The band gap of Al2(FeSi)3 is approximately 0.18 eV. Magnesium silicide (Mg2Si) is a semiconductor. Its band gap is 0.78 eV.